Mn0.47Zn0.53SiN2 is known to have a bandgap of about 3.8 eV. Consider K₂EuSiSe₅, which has a bandgap of 2.0 eV. What is the bandgap of UPt₂Si₂? It has none, as it is a metal. EuIr₂Si₂ is a metal ($E_g$ = 0 eV). Cu₂CdSiS₄ is a semiconductor whose bandgap is 2.45 eV. Rhenium disilicide (ReSi₂) is a narrow-gap material. Its bandgap is around 0.13 eV. Dicobalt silicide (Co₂Si) has no bandgap: it is a metal. AgGaSiSe₄ is known to have a bandgap of around 2.63 eV. Cu2.06Zn1.02Ge0.57Si0.41Se4 has a 1.54 eV bandgap. Y6Si2.5S14 is characterized by a bandgap of about 2.4 eV.